LaMnPO is a semiconductor whose band gap is around 1.0 eV.

PuP is metallic, so its band gap is 0 eV.

E_g(ScV0.2P0.8O4) = 4.18 eV.

Mo8P5 is a metal, with no band gap.